Experimental results

compound	melting point (measured) [K]
LaFeO3 (R-3c)	2160
Tc (P63/mmc)	2430
Al2La (Fd-3m)	1680
Bi2Rh3S2 (C2/m, polycrystal)	1230
MnB2 (P6/mmm)	2100
AlCo (Pm-3m, polycrystal)	1950
AlP (F-43m)	2800
ScRu2 (P63/mmc)	2090
C6H20Cl2N4O4S (C2/c)	335
BBr3 (P63/m)	227